Cs2In2Cl6
Forbidden gap: 3.0 eV

InOOH
Forbidden gap: 3.7 eV

In3As2P
Forbidden gap: 0.7 eV

InAs0.76P0.24
Forbidden gap: 0.61 eV

Ba2BiInSe5
Forbidden gap: 1.4 eV

NaInO2
Forbidden gap: 3.9 eV

AgIn5S8
Forbidden gap: 1.8 eV

InSb2Se4Br
Forbidden gap: 1.35 eV

In1.2Ga0.8HgSe4
Forbidden gap: 1.79 eV

In2Cu0.9AgTe4
Forbidden gap: 0.89 eV